The band gap is 2.8 eV for silver metaniobate, 0 eV for triniobium aluminide, 0 eV for niobium carbide (NbC), 4.18 eV for LiNb0.25Ta0.75O3, 3.8 eV for Sr₂GaNbO₆, 4.8 eV for scandium orthoniobate, 0 eV for Ti₇₀Nb₃₀, 2.0 eV for niobium pentabromide, 4.93 eV for holmium niobate and 3.9 eV for strontium yttrium niobate.